SrNi5As3 is a metallic conductor, and has no bandgap.

In0.91Ga0.09As is characterized by a bandgap of about 0.47 eV.

RuAsS exhibits a bandgap of 1.2 eV.

Argon (Ar) has a 14.2 eV bandgap.